With a bandgap of approximately 0.31 eV, PbTe0.6Se0.35S0.05 is a narrow-gap material. The valence and conduction bands of Ge₃₀P₁₆Te₈ are separated by 0.62 eV. GaTe0.6Se0.4 is known to have a bandgap of about 1.78 eV. Consider MgZn₃Te₄, which has a bandgap of approximately 2.4 eV. The bandgap of Sr2Ni0.6Zn0.4TeO6 is 3.8 eV. The bandgap in In₄Te₃ amounts to 0.48 eV.